CaBi2 has no band gap: it is a metal.

Bi4Cl3IO4 ($E_g$ = 2.24 eV) is a semiconductor.

BiLa is a metal ($E_g$ = 0 eV).

NbBe2 is metallic, so its band gap is 0 eV.

The band gap in Cd0.99Be0.01Te amounts to 1.53 eV.

The accepted value for the band gap of CsBe2BO3F2 is 8.23 eV.

For BeSe, $E_g$ = 4.2 eV.

The band gap of TiBe2 is 0 eV, as it is metallic.

RhBe2 is metallic, so its band gap is 0 eV.

Ta3Be2 is metallic, so its band gap is 0 eV.